Some typical values of the gap are 2.05 eV for FeNbO4, 3.79 eV for YbVO4, 0 eV for Ca4Al2O6Fe2As2, 2.7 eV for CeTi2O6, 3.75 eV for Sr3V2O8 and 0 eV for La3Ni4P4O2.